SnI2 is a semiconductor whose band gap is approximately 2.4 eV. In4SnSe4 has a 1.6 eV band gap.